{"formula": "Cu2CoGeSe4 (F222)", "source": "measured", "unit cell": "a = 5.586 Å, b = 5.556 Å, c = 5.494 Å"}